AgLa₃GeS₇ (E_g = 2.5 eV) is a semiconductor.

UGe₃ is a metallic conductor, and has no gap.